Experimental results

As measured, YbPtIn (P-62m, hexagonal, ZrNiAl-type, 300 K) is found to have a unit cell of a = 7.55 Å, c = 3.76 Å.
As measured, Ba3P3BrO10 (P212121, 293 K) is found to have a unit cell of a = 7.17 Å, b = 11.36 Å, c = 14 Å, 16.8 Å³ per atom.
As measured, NaFe(SO4)2 (C2/m) is found to have a unit cell of a = 8.02 Å, b = 5.14 Å, c = 7.18 Å.
PrFe2Ge2 (I4/mmm) was studied experimentally, and its unit cell equals a = 4.07 Å, c = 10.47 Å, 17.3 Å³ per atom.
As measured, NaNi3P4H8NO16 (C2/c) is found to have a unit cell of 9.9 Å³ per atom.
As measured, TaIrTe4 (Pmn21, layered orthorhombic Pmn2_1) is found to have a unit cell of a = 3.77 Å.
As measured, Sn3Se4.99S1.01 (P-3m1) is found to have a unit cell of a = 3.8 Å.
As measured, Na2S2O5 (P21/c, 153 K) is found to have a unit cell of 14.7 Å³ per atom.
K2NaCrF6 (Fm-3m, 293 K) was studied experimentally, and its unit cell equals a = 8.28 Å, 14.2 Å³ per atom.
As measured, CrGe (P213) is found to have a unit cell of a = 4.8 Å.
NaV2O5 (Pmmn) was studied experimentally, and its unit cell equals a = 3.61 Å.
As measured, C10H14CoN8O2 (P-1, 293 K) is found to have a unit cell of 10.5 Å³ per atom.